Values from experiment

C11H4S3 (P-1, 298 K) was studied experimentally, and its unit cell equals 12.17 Å³ per atom.